Some typical values of the band gap are 1.46 eV for Gd4O4Se3 and 2.42 eV for SrHgGeSe4.